Some typical values of the bandgap are 0.95 eV for KMnCuTe2, 0.1 eV for caesium bismuth telluride (CsBi4Te6), 0 eV for Mo6Te6I2, 0.25 eV for Bi2TeSe2, 0 eV for gadolinium monotelluride and 5.9 eV for BaTeH2(OF2)2.